Values from experiment

MgNi3C (Pm-3m, powder, 295 K): Highest pressure reached at room temperature, with the cubic Pm-3m structure kept throughout (no peak splitting or supercell reflections); a lower bound on any transition pressure, not a transition | measured | value 32 GPa